The band gap is 1.69 eV in Ce4Se3O4, against 0.59 eV in Ba2Mn2Sb2O. Bi12O15Cl6 has a 2.54 eV band gap. What is the band gap of CdFe2O4? It is approximately 2.3 eV.